Q: What unit cell has been measured for GdOF (R-3m, powder)?
A: a = 3.868 Å, c = 19.269 Å.

Task: give the experimental result for ScPd2Sn (Fm-3m, polycrystal).
Answer: unit cell a = 6.502 Å

Task: give the experimental result for Ca4PrB3O10 (Cm, powder, 295 K).
Answer: unit cell a = 8.135 Å, b = 16.067 Å, c = 3.602 Å

Q: What unit cell has been measured for C18H18N4NiO6 (P-1, 295 K)?
A: 9.58 Å³ per atom.

Q: What unit cell has been measured for LiFeP2O7 (P21)?
A: 11.60 Å³ per atom.

Task: give the experimental result for Hg3AsBrO4 (P213).
Answer: unit cell a = 8.461 Å, 16.83 Å³ per atom

Task: give the experimental result for C8H20GeI4N2O2 (P21/m, 150 K).
Answer: unit cell 12.49 Å³ per atom

Task: give the experimental result for Fe0.959Si1.920Al0.080 (P4/mmm).
Answer: unit cell c = 5.168 Å

Task: give the experimental result for Ce0.67Sn0.33O2 (Fm-3m).
Answer: unit cell a = 5.385 Å

Q: What unit cell has been measured for Yb3Pt4 (R-3)?
A: a = 12.888 Å, c = 5.629 Å, 19.28 Å³ per atom.

Q: What unit cell has been measured for Cs2PoBr6 (Fm-3m)?
A: a = 10.99 Å.

Q: What unit cell has been measured for K2In2P2HO10 (P212121)?
A: a = 9.277 Å, b = 9.339 Å, c = 11.245 Å, 14.33 Å³ per atom.

Task: give the experimental result for Al0.997N0.992O0.008 (P63mc, film).
Answer: unit cell c = 4.975 Å

Task: give the experimental result for Ca6Al7O16 (I-43d).
Answer: unit cell a = 11.97 Å, 14.79 Å³ per atom

Q: What unit cell has been measured for RbLiCrO4 (P63)?
A: a = 5.471 Å, c = 9.14 Å, 16.92 Å³ per atom.

Q: What unit cell has been measured for C9H4BN2O2 (P-1, 173 K)?
A: 11.64 Å³ per atom.

Q: What unit cell has been measured for Dy3GaFeSe7 (P63, 293 K)?
A: a = 9.996 Å, c = 6.398 Å, 23.07 Å³ per atom.

Q: What unit cell has been measured for Ho4InNi2Ge4 (C2/m, 293 K)?
A: 19.50 Å³ per atom.

Q: What unit cell has been measured for H9C6SNO4 (P21/c, 163 K)?
A: 9.61 Å³ per atom.

Task: give the experimental result for C17H27NS2 (P-1, 200 K).
Answer: unit cell 8.89 Å³ per atom

Task: give the experimental result for NbOBr3 (P-421m).
Answer: unit cell a = 11.636 Å, c = 3.953 Å

Task: give the experimental result for CsCdP3O9 (Pnma).
Answer: unit cell a = 9.53 Å, b = 7.508 Å, c = 12.684 Å, 16.21 Å³ per atom

Q: What unit cell has been measured for Li15Si4 (I-43d, 123 K)?
A: a = 10.632 Å, 15.81 Å³ per atom.

Task: give the experimental result for SrPr2Se4 (I-43d).
Answer: unit cell a = 9.019 Å